For Bi2Te2.1Se0.9, the band gap is 0.33 eV.

It takes approximately 3.47 eV to lift an electron across the band gap of NaBi(WO₄)₂.

PbBi₂O₆ is a semiconductor with a band gap of 1.92 eV.

MnBi is a metallic conductor, and has no band gap.

With a band gap of 2.4 eV, BiZn₂VO₆ is a semiconductor.

How wide is the band gap in YbV₂BiO₈? It's 2.6 eV.